TiO2 (rutile) is known to have a band gap of around 3.0 eV. Ag2GeO3's band gap is 1.8 eV. The band gap in Bi12SiO20 amounts to 3.25 eV. AgIn(WO4)2 is characterized by a band gap of 3.12 eV. For Pr3WO6Cl3, the band gap is around 3.34 eV. Al2SiO5 is an insulator with a band gap of 9.4 eV. How wide is the band gap in KLaTiO4? It's 4.09 eV. Ca3GeO is a semiconductor with a band gap of 0.8 eV. Take the band gap of Sr2CuO3 to be about 1.5 eV. Be3Al2Si6O18 is an insulator whose band gap is around 8.9 eV.